{"formula": "Sr3ZnIrO6 (R-3c, at 1.5 K, by neutron diffraction, on a powder, for Ir)", "source": "experimental", "ordered moment [μB]": 0.87}
{"formula": "ErZrSb (I4/mmm, powder, for Er, 2 K)", "source": "experimental", "ordered moment [μB]": 3.6}
{"formula": "TbCoO3 (Pnma, powder, for Tb, 1.5 K)", "source": "experimental", "ordered moment [μB]": 7.9}
{"formula": "NpFe2 (Fd-3m, powder, for Np, 5 K)", "source": "experimental", "ordered moment [μB]": 1}